The conduction band of MnV₂O₆ lies approximately 1.31 eV above its valence band. For MnCdTe₂, the gap is 2.1 eV.